The valence and conduction bands of C24H26N2O2S2 are separated by around 2.74 eV.

Ca5Bi2(NH)2 is characterized by a gap of around 0.94 eV.

Take the gap of Mn3As2H26S8N10 to be about 2.46 eV.

How wide is the gap in Rb2HC3N3O3? It's around 4.96 eV.